BaTi(PO4)2 has a band gap of 3.8 eV. P (black) exhibits a band gap of 0.3 eV. What is the band gap of InAs0.66P0.34? It is around 0.7 eV. LaNi2P2 has a band gap of 0 eV. It is a metal.